Measured properties

UAlRh (P-62m) by measurement -> unit cell a = 6.98 Å, c = 4.01 Å, 18.8 Å³ per atom
Ag0.97Cu0.03CrSe2 (R3m) by measurement -> unit cell a = 3.68 Å, c = 21.24 Å
Ca3Mn1.5Ru0.5O7 (Cmc21, orthorhombic n=2 Ruddlesden-Popper, Bb21m, 10 K) by measurement -> unit cell c = 19.48 Å
AlH5C5Br3N (P21/c, 123 K) by measurement -> unit cell 16.4 Å³ per atom
Sr3MnN3 (P63/m) by measurement -> unit cell a = 7.64 Å
MnSiFe2 (Fm-3m) by measurement -> unit cell a = 5.67 Å
LiMnVF6 (P42nm, 293 K) by measurement -> unit cell a = 4.74 Å, c = 9.41 Å, 11.7 Å³ per atom
Na3SrB5O10 (P-1, 250 K) by measurement -> unit cell 11.8 Å³ per atom